Reported measurements

- Sb (R-3m, 293 K): linear thermal expansion coefficient (measured) 10.9 10⁻⁶/K
- Ti0.83Nb0.17 (Cmcm, orthorhombic alpha'' martensite, along b, 323 to 588 K): linear thermal expansion coefficient (measured) -60.6 10⁻⁶/K
- U3Si2 (P4/mbm, polycrystal, 96% dense, 300 to 873 K): linear thermal expansion coefficient (measured) 16.4 10⁻⁶/K
- YTaO4 (C2/c, polycrystal, 298 to 1673 K): linear thermal expansion coefficient (measured) 10 10⁻⁶/K